Table 6. Band-gap energy of some solids
Material	Eg (eV)
Co3In2S2	0
CoSc	0
UCoGe	0
Mg2CoH5	2.0